Experimental results

## Mg2SiO4 (Fd-3m): Shortening of the octahedral Mg-O bond of ringwoodite between ambient pressure and 7.9 GPa of hydrostatic pressure (not uniaxial stress); positive means shorter
Measured results
value: 1.8 %

## Ru (P63/mmc, surface, (001) face): contraction of outermost layer spacing, clean surface (positive means contraction)
Measured results
value: 2 %

## CrSBr (Pmmn, film, 4 K): Loss of ordered moment at each of the two outer surfaces of a CrSBr sheet, as a percentage of one interior layer's moment (positive means a smaller moment; uncertainty 4 points). It is epsilon in a fit of the measured magnetization per layer of 1- to 5-layer sheets to M0 (N - 2 epsilon)/N, so the moment per layer falls as the number of layers N falls
Measured results
value: 11 %

## Te2Mo (P21/m): Lower bound on the decrease in the c (layer-stacking) lattice constant (13.8605 A at ambient) of monoclinic 1T'-MoTe2 from ambient pressure to 30.5 GPa (positive = contraction; the pressure medium freezes above about 10 GPa)
Measured results
value: 12 %

## Al (Fm-3m, polycrystal): Relative decrease of the cubic lattice parameter of disordered fcc Al-Ti solid solution as the Ti content rises from 7.0 to 18.4 at.% (positive means the lattice contracts)
Measured results
value: 0.33 %

## ZrCu (Pm-3m): Volume change when CsCl-type (B2) CuZr transforms on cooling to its mixture of Cm and P21/m martensites; positive is expansion
Measured results
value: 0.147 %

## SiC (F-43m, 4-layer polytype, along c, 295 K): Approximate excess of the room-temperature thermal conductivity of zinc-blende 3C-SiC (over 500 W/(m K)) over the c-axis value of hexagonal 4H-SiC (P63mc), as a percentage of the 4H value; positive means that going from cubic to 4H lowers the conductivity
Measured results
value: 40 %

## Pd (Fm-3m, surface, (100) face, fcc, 150 K): change of first interlayer spacing d12 relative to bulk spacing, 1 ML H in fourfold hollow sites, p(1x1)
Measured results
value: 4.7 %

## Y(MnSn)6 (P6/mmm, powder, 295 K): Ge occupancy of the 2c Sn site (1/3, 2/3, 0), in the Y-Sn layer, when about one third of the Sn in YMn6Sn6 is replaced by Ge (nominal YMn6Sn4Ge2); the 2d and 2e sites were taken as pure Sn
Measured results
value: 93 %

## SiB3 (Imma, 100 K): Change in the site-averaged Si2-Si2 bond linking neighbouring Si4 rhombi (2.3311 to 2.3627 Å) when Ge replaces 19.4% of the Si atoms (not B) in β-SiB3; positive is longer
Measured results
value: 1.36 %

## LaGaO3 (R-3c): Decrease in GaO6 octahedral volume on entering the R-3c phase from Pbnm at the pressure-induced transition near 2.3 GPa (positive means the octahedra are smaller in R-3c)
Measured results
value: 0.8 %

## Al2O3 (R-3c): change in the first interlayer spacing (outermost Al to O) of the Al-terminated (0001) surface, relative to the bulk spacing (negative is a contraction)
Measured results
value: -63 %

## LaCrGe3 (P63/mmc, 1.6 K): Decrease (positive means a fall) in the magnitude of the internal field at the La site, which is proportional to the ordered Cr moment, from ambient to 2.64 GPa of hydrostatic pressure, not biaxial strain, at 1.6 K in a field along c: about 5% at most, so the Cr moment barely changes
Measured results
value: 5 %

## Ni (Fm-3m, polycrystal): Approximate outward relaxation of the nearest Ni neighbours around a dilute substitutional Ru atom in fcc Ni, relative to the nearest-neighbour distance in pure Ni (positive means longer)
Measured results
value: 0.6 %

## Cr2HgS4 (Fd-3m, 295 K): Volume drop of HgCr2S4 at its pressure-induced cubic Fd-3m to tetragonal I41/amd transition at 20 GPa (quasi-hydrostatic, room temperature); positive means the volume shrinks
Measured results
value: 4 %

## CdCO3 (R-3c, film): Largest contraction of the out-of-plane (10-14) lattice spacing, relative to bulk CdCO3, in a (10-14) film up to 5 nm thick grown coherently on calcite, whose larger lattice stretches the film in its plane (positive means the spacing shrinks)
Measured results
value: 2.2 %

## SrTiO3 (Pm-3m, film): Out-of-plane lattice elongation (positive = longer) relative to unstressed pure SrTiO3, for an epitaxial film on LSAT with up to 10% of O replaced by N; includes the response to in-plane compression by the substrate
Measured results
value: 1.4 %

## FeSe (Cmme, powder, 16 K): Overall shortening of the Fe-Se bond on compression to 9.0 GPa at 16 K, nearly all of it below 4 GPa (positive means shorter)
Measured results
value: 2.3 %

## Al2CuO4 (Fd-3m, powder): Share of the Cu ions on octahedral sites (spinel inversion) in CuAl2O4 with no Al replaced by Ga (x = 0)
Measured results
value: 34 %

## CaGeO3 (P-1): Share of tetrahedral site T2 occupied by Si in wollastonite-type CaGeO3 with 15% of all Ge replaced by Si (above 15% means that Si prefers this site)
Measured results
value: 20.6 %

## Fe3P (I-4, 300 K): Approximate extra loss of cell volume across the isostructural magnetic collapse between 21.4 and 30.5 GPa of quasi-hydrostatic pressure (not uniaxial stress) at 300 K, relative to the magnetic phase's equation of state; positive means a smaller volume
Measured results
value: 1 %

## CuGeO3 (Pmma, powder, 78 K): Relative change of the distance from Mn on a Cu site to its two nearest Cu neighbours along the chain, against the host's Cu-Cu distance (2.94 A), in CuGeO3 with 1.5% Mn, by EXAFS at 78 K; positive means longer; uncertainty 0.6 percentage points
Measured results
value: 1.6 %

## BaZnAsF (P4/nmm, powder): Decrease of the in-plane lattice constant a from ambient pressure to 17.5 GPa of all-round (not uniaxial) pressure at room temperature, in percent; positive means contraction
Measured results
value: 6.1 %

## Cr2GaC (P63/mmc, film): Lattice expansion of a Cr2GaC thin film when all of its Ga is replaced by Au (giving Cr2AuC), relative to the original Cr2GaC; positive means expansion; the abstract does not name the axis
Measured results
value: 2.7 %